Forbidden gap
- CeTmS₃: 1.3 eV
- CePt₂In₇: 0 eV